Mo4Ru2Se8's bandgap is 1.3 eV.

Another example is LiEuPSe4, with a bandgap of about 2.0 eV.

Ba3Sn0.87Bi2.13Se8 is a semiconductor with a bandgap of about 0.79 eV.

FeNb4Se8 is metallic, so its bandgap is 0 eV.